Ag0.5In0.5ZnS2 possesses a band gap of approximately 1.95 eV.

Ag2GeS3 possesses a band gap of around 1.98 eV.

LaAg is a metallic conductor, and has no band gap.

What is the band gap of NiAg2O2? It has none, as it is a metal.

The accepted value for the band gap of Ag2GeTe3 is 0.25 eV.

The valence and conduction bands of KAg3Se2 are separated by 1.0 eV.